ZnAs is characterized by a band gap of 0.9 eV.

The band gap of Li0.2Zn0.8Ge1.2Ga0.8N3 is about 3.16 eV.

The band gap of ZnGeN₂ is about 3.3 eV.

The band gap in La₂TiZnO₆ amounts to around 3.9 eV.

K₂ZnS₂ has a band gap of 3.9 eV.

The accepted value for the band gap of Sr₂ZnO₂Cl₂ is approximately 3.66 eV.

Consider K₂ZnSn₂Se₆, which has a band gap of 1.71 eV.

The accepted value for the band gap of Zn₂TiO₄ is approximately 3.44 eV.

Ba₂La₂Zn(WO₆)₂ is a wide-gap material with a band gap of around 3.75 eV.

Consider Zn0.33Cd0.67Se, which has a band gap of about 1.99 eV.